Gap
- NdVO4 (zircon): 3.72 eV
- NdCrO3: 3.1 eV